Sr2CaMoO6 has a 2.7 eV band gap. Consider Ca0.95Mn0.05MoO4, which has a band gap of 3.76 eV. K0.3MoO3's band gap is approximately 0.15 eV. Sr2ZnMoO6 is known to have a band gap of around 2.7 eV.